Experimental results

formula & method & value [1e-6 eV/bar] \\
\hline
CdSe (P63mc): Pressure coefficient dE/dP of the optical absorption edge (band gap) of CdSe in the wurtzite phase, below the rock-salt transition; positive means the edge moves to higher energy under compression & experiment & 3.7 \\